The conduction band of Ba2In2Si3O10S lies around 4.64 eV above its valence band. In0.7Ga0.3As (Eg = 0.58 eV) is a semiconductor. The valence and conduction bands of InAs are separated by around 0.36 eV. Al0.9In1.1Se3 exhibits a bandgap of 2.3 eV. The bandgap in CdIn2Se2S2 amounts to 1.95 eV. The bandgap of In2Cu0.9AgTe4 is about 0.89 eV.